Researchers measured MoH4CN2O4 (P2/c, 100 K) and found that its unit cell is 10.0 Å³ per atom.